Cu0.635Ga0.62Ge0.375S2's band gap is 2.29 eV.

The accepted value for the band gap of CuTeBr is 1.4 eV.

UCu2Si2 has no band gap: it is a metal.

Ca2Cu6P5 is a metal, with no band gap.

CuPS3's band gap is about 2.2 eV.

Eg(Cu2I2Se6) = 1.95 eV.

EuCu2SnSe4 is a semiconductor with a band gap of 1.55 eV.

Cu2.09Zn1.06Ge0.95Se4 exhibits a band gap of approximately 1.31 eV.

The valence and conduction bands of CuFeO2 are separated by about 1.5 eV.

How wide is the band gap in Cu2ZnSiS4? It's 3.04 eV.